Reported measurements

Task: give the experimental result for AgBiSCl2 (Cmcm).
Answer: unit cell a = 3.971 Å, b = 13.712 Å, c = 8.824 Å, 24.02 Å³ per atom

Q: What unit cell has been measured for UPt (Cmcm)?
A: a = 3.703 Å, b = 10.792 Å, c = 4.391 Å, 21.93 Å³ per atom.

Task: give the experimental result for NaFeCl4 (P212121).
Answer: unit cell a = 6.235 Å, b = 9.88 Å, c = 10.304 Å, 26.45 Å³ per atom

Q: What unit cell has been measured for HfP2H4O9 (P21/c)?
A: 11.15 Å³ per atom.

Q: What unit cell has been measured for C4H3 (P21/c, 293 K)?
A: 10.05 Å³ per atom.

Q: What unit cell has been measured for YbPtIn (P-62m, hexagonal, ZrNiAl-type, 300 K)?
A: a = 7.549 Å, c = 3.762 Å.

Q: What unit cell has been measured for H2O (Cmc21)?
A: a = 4.502 Å, b = 7.798 Å, c = 7.328 Å, 10.72 Å³ per atom.

Task: give the experimental result for LaCrSb3 (Pbcm, orthorhombic Pbcm).
Answer: unit cell b = 6.16 Å, c = 6.07 Å

Q: What unit cell has been measured for V5O9 (P-1)?
A: a = 5.467 Å, b = 7.007 Å.

Q: What unit cell has been measured for CeP (Fm-3m)?
A: a = 5.897 Å, 25.63 Å³ per atom.

Q: What unit cell has been measured for LaCrGe3 (P63/mmc, 295 K)?
A: a = 6.2 Å, c = 5.766 Å.

Task: give the experimental result for Li (R-3m, 20 K).
Answer: unit cell a = 3.101 Å, c = 22.765 Å, 21.06 Å³ per atom

Task: give the experimental result for H4Pb3C6N6O8 (C2/c, 293 K).
Answer: unit cell 11.36 Å³ per atom

Q: What unit cell has been measured for Ti4MnBi2 (I4/mcm, powder, tetragonal V4SiSb2-type, 300 K)?
A: a = 10.495 Å, c = 4.986 Å.

Q: What unit cell has been measured for ScInAu2 (Fm-3m, polycrystal)?
A: a = 6.695 Å.

Q: What unit cell has been measured for LaI3O10 (P21/c, 293 K)?
A: 16.37 Å³ per atom.

Task: give the experimental result for Co0.25TiS2 (P-3m1, 2a x 2a ordered insertion compound of 1T-TiS2).
Answer: unit cell c = 5.636 Å

Task: give the experimental result for CaTeO4 (Pna21, 293 K).
Answer: unit cell a = 8.063 Å, b = 6.792 Å, c = 14.786 Å, 16.87 Å³ per atom

Q: What unit cell has been measured for LaFe4Cu3O12 (Im-3, 300 K)?
A: a = 7.429 Å, 10.25 Å³ per atom.

Q: What unit cell has been measured for Rb2P3 (Fmmm)?
A: a = 9.01 Å, b = 9.641 Å, c = 14.629 Å, 31.77 Å³ per atom.

Q: What unit cell has been measured for La1.2Ba0.8NiO4 (I4/mmm)?
A: a = 3.858 Å, c = 12.858 Å.

Q: What unit cell has been measured for OsO2 (P42/mnm, powder)?
A: a = 4.499 Å, c = 3.186 Å.

Q: What unit cell has been measured for MnH12Pb8C6Br9O8 (P2/c, 273 K)?
A: 18.15 Å³ per atom.

Q: What unit cell has been measured for CeY2Ni9 (R-3m, polycrystal)?
A: a = 4.986 Å, c = 24.658 Å.